Li2CoSn3S8 is known to have a bandgap of around 1.36 eV. Tl2SnTe5 exhibits a bandgap of 0.25 eV. SiSn2S4 is a semiconductor with a bandgap of approximately 2.0 eV. The accepted value for the bandgap of Cu1.95Zn1.1Sn0.96Se4 is approximately 1.01 eV. How wide is the bandgap in SnO? It's approximately 0.7 eV. The bandgap in Sn2S3 amounts to around 1.1 eV. SnSe0.7Te0.3 is a semiconductor whose bandgap is 0.64 eV. Cs2Sn2S6 is known to have a bandgap of about 2.44 eV. The bandgap is 3.25 eV in Na4SnS4, against 2.2 eV in Cu3LiSn2O6.